CsCdGdSe3 possesses a band gap of 2.6 eV. Na0.2K0.8AsSe2 is a semiconductor with a band gap of 2.07 eV. Eu3Ag2Ge2Se8's band gap is 2.0 eV. PbBi2Se4 possesses a band gap of about 0.32 eV. Another example is Tl2In2SeS3, with a band gap of approximately 2.19 eV. CuIn5Se8 has a band gap of 1.32 eV.